The band gap is 2.09 eV for Ga0.6In1.4Se3 and 3.82 eV for Ga1.2In0.8O3.